| composition | value [A/GPa], lab-measured |
|---|---|
| Al2SiO5 (P-1, powder, 300 K): Slope da/dP of kyanite's lattice constant a (7.121 A at zero pressure), linear fit in a compression run to 17.5 GPa (negative means a shrinks under pressure) | -0.0111 |
| Al2SiO5 (P-1, powder, 300 K): Initial slope dc/dP of kyanite's lattice constant c, from the fit c = 5.572 - 0.0114 P + 0.00023 P^2 (A, GPa) in a compression run to 17.5 GPa (negative means c shrinks under pressure) | -0.0114 |